The band gap of ScTc2 is 0 eV, as it is metallic.

ThTc2 is a metal, with no band gap.